AlLa₃
Forbidden gap: 0 eV

LaAg
Forbidden gap: 0 eV

LaSF
Forbidden gap: 2.8 eV

La₄Bi₃
Forbidden gap: 0 eV

La₃Se₄Cl
Forbidden gap: 1.75 eV

La₂Ti₂O₇
Forbidden gap: 3.8 eV